Consider La4Se3O4, which has a gap of approximately 1.89 eV. Another example is neodymium ferrite, with a gap of 2.06 eV. The accepted value for the gap of gadolinium niobate (GdNbO4) is 4.93 eV. Barium aluminate (BaAl2O4) is an insulator. Its gap is 5.8 eV.